{"formula": "Na5Eu(WO4)4 (I41/a, powder)", "source": "measured", "highest zone-centre phonon [cm⁻¹]": 935}
{"formula": "Cs2MnP2Se6 (P21/c, powder)", "source": "measured", "highest zone-centre phonon [cm⁻¹]": 481}
{"formula": "Li3AsO4 (Pnma, powder)", "source": "measured", "highest zone-centre phonon [cm⁻¹]": 888}
{"formula": "Cs3Bi2Br9 (P-3m1, vacancy-ordered layered perovskite, 300 K)", "source": "measured", "highest zone-centre phonon [cm⁻¹]": 190}
{"formula": "MnPS3 (C2/m, monoclinic layered, 300 K)", "source": "measured", "highest zone-centre phonon [cm⁻¹]": 581}
{"formula": "BaVS3 (P63/mmc, 280 K)", "source": "measured", "highest zone-centre phonon [cm⁻¹]": 365}
{"formula": "NdFeAsO (P4/nmm, powder)", "source": "measured", "highest zone-centre phonon [cm⁻¹]": 485}
{"formula": "NiCN2 (P63/mmc, powder)", "source": "measured", "highest zone-centre phonon [cm⁻¹]": 2040}
{"formula": "Na5Nd(WO4)4 (I41/a, powder)", "source": "measured", "highest zone-centre phonon [cm⁻¹]": 935}
{"formula": "Fe1.091Al1.908O4 (Fd-3m)", "source": "measured", "highest zone-centre phonon [cm⁻¹]": 748}
{"formula": "CaSi (Cmcm, film)", "source": "measured", "highest zone-centre phonon [cm⁻¹]": 355.9}
{"formula": "Zn0.67Be0.33Se (F-43m)", "source": "measured", "highest zone-centre phonon [cm⁻¹]": 470}
{"formula": "Lu2S3 (R-3c)", "source": "measured", "highest zone-centre phonon [cm⁻¹]": 312}
{"formula": "Li2CO3 (C2/c, powder)", "source": "measured", "highest zone-centre phonon [cm⁻¹]": 1468}
{"formula": "NbTe2 (C2/m, monoclinic distorted 1T)", "source": "measured", "highest zone-centre phonon [cm⁻¹]": 254.1}
{"formula": "C2H2N4O12 (P21/c, 298 K)", "source": "measured", "highest zone-centre phonon [cm⁻¹]": 2997}
{"formula": "C (P63/mmc, hexagonal graphite)", "source": "measured", "highest zone-centre phonon [cm⁻¹]": 1588}
{"formula": "Ba2CuGe2O7 (P-421m, 7 K)", "source": "measured", "highest zone-centre phonon [cm⁻¹]": 844}
{"formula": "Cs2LiMn(CN)6 (Fm-3m, powder)", "source": "measured", "highest zone-centre phonon [cm⁻¹]": 2125}
{"formula": "La(IO3)3 (Cc, powder, alpha, monoclinic)", "source": "measured", "highest zone-centre phonon [cm⁻¹]": 828}
{"formula": "ZrS3 (P21/m)", "source": "measured", "highest zone-centre phonon [cm⁻¹]": 530}
{"formula": "ZnGa2Se4 (I-42m)", "source": "measured", "highest zone-centre phonon [cm⁻¹]": 260.4}
{"formula": "CuAs2O4 (P42/mbc)", "source": "measured", "highest zone-centre phonon [cm⁻¹]": 810}
{"formula": "Sr2ZnSi2O7 (P-421m, powder)", "source": "measured", "highest zone-centre phonon [cm⁻¹]": 1007}